The band-gap energy is 7.0 eV for Ca2MgSi2O7 and 0 eV for YPd2Si2.